For ErNi0.96Sb, $E_g$ = 0.1 eV.

The band gap is 0.5 eV in Ga0.75In0.25Sb, against 0.2 eV in GeSbBiTe4.

Take the band gap of TmSbPd to be about 0.09 eV.

The band gap in Ag5SbS4 amounts to approximately 1.6 eV.

USbTe is a metal ($E_g$ = 0 eV).

The conduction band of Ge2Sb2Te5 lies around 0.5 eV above its valence band.

InSb is a narrow-gap material. Its band gap is about 0.17 eV.

Another example is Cu3SbSe3, with a band gap of approximately 0.95 eV.

SbI3 is a semiconductor. Its band gap is 2.3 eV.